Zn₂Mo₃O₈ is a semiconductor. Its bandgap is around 1.9 eV.

NbMo₆S₈ is a metal, with no bandgap.

The accepted value for the bandgap of Ni₂Mo₃O₈ is 1.7 eV.

CaMo₆S₈ is a metal (E_g = 0 eV).

For Mo₂N, the bandgap is zero.

The bandgap of NdMo₆Se₈ is 0 eV, as it is metallic.

YMoB₄ is a narrow-gap material whose bandgap is approximately 0.28 eV.

Ag₂MoO₄'s bandgap is 3.38 eV.

SnMo₆S₈ is a metallic conductor, and has no bandgap.

Take the bandgap of MoSe₂ to be about 1.1 eV.